The conduction band of Ba₃ScInO₅Cu₂S₂ lies 2.41 eV above its valence band. UIn₃ has a band gap of 0 eV. It is a metal. For InTl, the band gap is zero. Copper indium diselenide (CuInSe₂)'s band gap is around 1.02 eV.